When C4N4S3 (Pbcn, 293 K) is measured, the unit cell is a = 3.9 Å, b = 16.88 Å, c = 10.91 Å, 16.3 Å³ per atom.
Researchers measured Tl2Mo9Se11 (R-3, 293 K) and found that its unit cell is a = 9.62 Å, c = 36.33 Å, 22.1 Å³ per atom.
Researchers measured InAg3I6O18 (P-1, 296 K) and found that its unit cell is 15.7 Å³ per atom.
When NdZn11 (I41/amd) is measured, the unit cell is a = 10.64 Å, c = 6.81 Å, 16.1 Å³ per atom.
When H4CN2O (P-421m, 148 K) is measured, the unit cell is a = 5.59 Å, c = 4.69 Å, 9.2 Å³ per atom.
When Al (Fm-3m) is measured, the unit cell is a = 4.03 Å, 16.4 Å³ per atom.
When LiZnP (F-43m) is measured, the unit cell is a = 5.78 Å, 16.1 Å³ per atom.
Researchers measured Zn2CuNi (Pm-3m) and found that its unit cell is a = 2.92 Å.
When Cs2MoCl6 (Fm-3m, 293 K) is measured, the unit cell is a = 10.21 Å.
When CaBe2P2O8 (P21/c) is measured, the unit cell is 10.9 Å³ per atom.
Researchers measured Te3Pt2 (R-3m) and found that its unit cell is a = 4 Å, c = 50.89 Å, 23.5 Å³ per atom.
When C9H8S (P21/c, 300 K) is measured, the unit cell is 10.6 Å³ per atom.